Table 4. Bandgap of some solids
Material	E_g (eV)
Ca5C60	0
CaZn2N2	1.9
Ca4Bi6O13	2.82
Ca5Bi2(NH)2	0.94
Ca5Sb2(NH)2	1.88
CaNi2As2	0